The bandgap of Zr5Si3 is 0 eV, as it is metallic.

E_g(MgSiAs2) = 1.83 eV.

What is the bandgap of YbPd2Si2? It has none, as it is a metal.

Ba4SiSb2Se11 possesses a bandgap of 1.43 eV.